CsSnI2Br exhibits a band gap of about 1.4 eV.

What is the band gap of SnIn4S8? It is 2.0 eV.

It takes about 0.71 eV to lift an electron across the band gap of Si0.068Ge0.916Sn0.016.

Take the band gap of Cs2Sn2Br3I3 to be 1.56 eV.

What is the band gap of LaSn3? It has none, as it is a metal.

The conduction band of Cu2HgSnS4 lies 0.9 eV above its valence band.

Take the band gap of MgSrSnSe4 to be 1.8 eV.

SnO is a semiconductor. Its band gap is approximately 0.7 eV.

SiSn2S4 is a semiconductor. Its band gap is approximately 2.0 eV.

K2Sn2S5 has a 2.36 eV band gap.